Values from experiment

composition & method & linear thermal expansion coefficient [10⁻⁶/K] \\
\hline
Ca3Al2(SiO4)3 (Ia-3d, 298 K) & experiment & 6.93 \\
Ti0.775Nb0.225 (Cmcm, orthorhombic alpha'' martensite, along b, 323 to 483 K) & experiment & -95.1 \\
HfC0.94 (Fm-3m, 85.3% dense, 298 to 2273 K) & experiment & 7.66 \\
BaBPO5 (P3221, in the basal plane, 323 to 573 K) & experiment & 8.72 \\
ZrB2 (P6/mmm, polycrystal, in the basal plane, 298 to 1023 K) & experiment & 6.6 \\
Ti2AlC0.5N0.5 (P63/mmc, 298 to 1473 K) & experiment & 7.9 \\
CuFeS2 (I-42d, powder, 300 K) & experiment & 8.33 \\
CoAl2O4 (Fd-3m, powder, 298 to 1273 K) & experiment & 8.72 \\
BaBPO5 (P3121, in the basal plane, 323 to 573 K) & experiment & 8.72 \\
CrSi2 (P6422, powder, along c, 295 to 800 K) & experiment & 7.51 \\
Co0.7Ni0.3Zr2 (I4/mcm, in the basal plane, 303 to 573 K) & experiment & 14.9 \\
Ca(HO)2 (P-3m1, powder, in the basal plane, 308 to 643 K) & experiment & 11.76 \\
Mg3(BO3)2 (Pnnm, powder, along b, 298 K) & experiment & 13 \\
Re (P63/mmc, polycrystal, 298 K) & experiment & 6.2 \\
Ca3Cr2(SiO4)3 (Ia-3d, polycrystal, 300 K) & experiment & 7.9 \\
ThBe13 (Fm-3c, at 300 K, from lattice constants against temperature) & experiment & 7.7 \\
Cr (Im-3m, 293 K) & experiment & 5.1 \\
KBF4 (Pnma, powder, along a, 293 to 548 K) & experiment & 88 \\
Cd (P63/mmc, in the basal plane, 253 to 293 K) & experiment & 19.1 \\
SiO2 (P3221, in the basal plane, 298.15 K) & experiment & 13.65 \\
KClO4 (Pnma, along a, 298 K) & experiment & 71 \\
Na3H(SO4)2 (P21/c, powder, along c, 298 to 523 K) & experiment & 55 \\
V2AlC (P63/mmc, powder, along c, 298 to 1073 K) & experiment & 10 \\
Mn(SbO2)2 (P42/mbc, powder, along c, 300 K) & experiment & 7.2 \\